HfNi2Al has no band gap: it is a metal. Lanthanum pentanickel (LaNi5) has no band gap: it is a metal. Neon (Ne) is an insulator whose band gap is 21.58 eV. NdNiO3 has a band gap of around 0.2 eV. Neodymium(III) selenide is a semiconductor. Its band gap is around 1.6 eV. NdGa2 has a band gap of 0 eV. It is a metal. NdOs4Sb12 is a metallic conductor, and has no band gap. The band gap in CsNdNb2O7 amounts to approximately 3.64 eV. Neodymium (Nd) has no band gap: it is a metal. Nd4Se3O4 is known to have a band gap of approximately 1.87 eV.